Zn0.25Mn0.75Ga2Se4
Bandgap: 2.52 eV

MgSrSnSe₄
Bandgap: 1.8 eV

CuAl0.5Ga0.5Se2
Bandgap: 2.21 eV

indium(II) selenide
Bandgap: 1.25 eV